Ni is metallic, so its bandgap is 0 eV. For CeNi5, the bandgap is zero.